Zn2PN3
Energy gap: 3.7 eV

ZnGeGaN3
Energy gap: 3.03 eV